The band gap in Cd0.9432Zn0.0568Te amounts to 1.55 eV.

LiCu₃TiTe₄ is known to have a band gap of 1.34 eV.

AuTeI has a wider band gap (0.9 eV) than NaSbTe₂ (0.47 eV).

Take the band gap of Li₂HfTeO₆ to be around 3.98 eV.

How wide is the band gap in silver bismuth telluride (AgBiTe₂)? It's about 0.3 eV.